KBe2BO3F2 (R-3c, 298 K) was studied experimentally, and its unit cell equals a = 4.42 Å, c = 37.52 Å, 11.8 Å³ per atom.

La(OH)3 (P63/m, powder, hexagonal) was studied experimentally, and its unit cell equals a = 6.53 Å, c = 3.86 Å.

CrH12Cl3O6 (R-3c) was studied experimentally, and its unit cell equals a = 12.03 Å, c = 11.7 Å, 11.1 Å³ per atom.

Sr2Mn(OH)6 (P21/c, 298 K) was studied experimentally, and its unit cell equals a = 5.8 Å.